CoHg(SCN)4 (I-4) by measurement -> unit cell c = 4.379 Å
CaCO3 (R-3c, powder, calcite, 300 K) by measurement -> unit cell a = 4.989 Å, c = 17.044 Å
HgN4Cl2O6 (Pnma) by measurement -> unit cell a = 15.576 Å, b = 5.498 Å, c = 11.283 Å, 18.58 Å³ per atom
Cs2CrF6 (Fm-3m) by measurement -> unit cell a = 9.022 Å, 20.40 Å³ per atom
CsNa3P4H8O16 (Imm2) by measurement -> unit cell a = 7.804 Å, b = 14.5 Å, c = 7.006 Å, 12.39 Å³ per atom
Os0.5Ru0.5AsS (P21/c) by measurement -> unit cell b = 5.944 Å, c = 6.044 Å
CaTiO3 (Pnma, 295 K) by measurement -> unit cell b = 7.641 Å
VIr (Cmmm) by measurement -> unit cell a = 5.791 Å, b = 6.756 Å, c = 2.796 Å, 13.67 Å³ per atom